Bandgap
- Y2Ti2O5S2: 1.9 eV
- Ti0.77Ge0.23O2: 3.03 eV
- NiTi: 0 eV
- Bi6Fe2Ti3O18: 2.5 eV